BaRu₂As₂ has a band gap of 0 eV. It is a metal.

Ba₂CdTeO₆ is a wide-gap material whose band gap is approximately 3.3 eV.